Experimental results

According to lab measurements, BiO2 (C2/c, powder) has a unit cell of a = 12.367 Å, b = 5.118 Å, c = 5.567 Å.
In the laboratory, Sr4PtO6 (R-3c) shows a unit cell of a = 9.74 Å, c = 11.9 Å, 14.81 Å³ per atom.
In the laboratory, In2NiMnO6 (P21/c, powder) shows a unit cell of a = 5.135 Å.
In the laboratory, YMn4Cu3O12 (Im-3) shows a unit cell of a = 7.275 Å, 9.63 Å³ per atom.
In the laboratory, Ba3NdRu2O9 (C2/c) shows a unit cell of 14.91 Å³ per atom.
In the laboratory, Tl2Ni4P4O15 (C2/c) shows a unit cell of 12.79 Å³ per atom.
In the laboratory, DyNbO4 (C2/c) shows a unit cell of b = 11 Å.
According to lab measurements, SrAlGe (P-6m2) has a unit cell of a = 4.304 Å, c = 4.741 Å.
In the laboratory, Lu2O3 (I213) shows a unit cell of a = 10.37 Å, 13.94 Å³ per atom.
According to lab measurements, C6H5ClNO2 (C2, 173 K) has a unit cell of 11.06 Å³ per atom.
In the laboratory, LiMnPO4 (Pnma, 150 K) shows a unit cell of a = 10.419 Å, b = 6.088 Å, c = 4.73 Å.
In the laboratory, MnSb6Pb4S14 (P21/c) shows a unit cell of 24.42 Å³ per atom.
In the laboratory, Al1.74Ga1.26Ni2 (P-3m1) shows a unit cell of a = 4.042 Å, c = 4.887 Å.
According to lab measurements, Na3Cr(PO4)2 (C2/c, 296 K) has a unit cell of a = 8.984 Å, b = 4.991 Å, c = 13.829 Å.
According to lab measurements, Pt0.95Fe0.05 (Fm-3m) has a unit cell of a = 3.91 Å.
According to lab measurements, LuMnO3 (P63cm, 293 K) has a unit cell of a = 6.038 Å, c = 11.361 Å, 11.96 Å³ per atom.
In the laboratory, Cd0.9Zn0.1Te (F-43m) shows a unit cell of a = 6.441 Å.
According to lab measurements, BaAu2O4 (I41/a) has a unit cell of a = 6.43 Å, c = 10.251 Å, 15.14 Å³ per atom.
According to lab measurements, C6H8O4 (P1, 293 K) has a unit cell of a = 4.558 Å, b = 4.747 Å, c = 8.15 Å.
In the laboratory, Sr2Ru0.76Ir0.24O4 (I4/mmm, 295 K) shows a unit cell of a = 3.875 Å, c = 12.791 Å.
According to lab measurements, C7H4S2 (Cc, 300 K) has a unit cell of 12.58 Å³ per atom.
According to lab measurements, Be0.10Zn0.90O (P63mc, film) has a unit cell of c = 5.123 Å.
According to lab measurements, MoH12C5S2Cl3O (Pnma, 100 K) has a unit cell of a = 12.261 Å, b = 12.771 Å, c = 7.609 Å, 12.41 Å³ per atom.
In the laboratory, Rb4Sn2Au7 (R-3m) shows a unit cell of a = 6.801 Å, c = 29.09 Å, 29.88 Å³ per atom.